Rb2Hg6S7 is a semiconductor. Its band gap is 1.55 eV. Hg3AsS4Cl is a semiconductor with a band gap of 2.41 eV. The accepted value for the band gap of In1.6Ga0.4HgSe4 is around 1.69 eV. E_g(TlHgCl3) = 2.74 eV. For Cd0.277Hg0.723Te, the band gap is 0.2 eV. For HgSO4, E_g = 4.13 eV. The band gap in HgS amounts to around 2.0 eV. It takes about 2.05 eV to lift an electron across the band gap of Tl2Hg3S4. What is the band gap of CsHgBr3? It is 3.0 eV. For KHgAs, the band gap is 0.14 eV.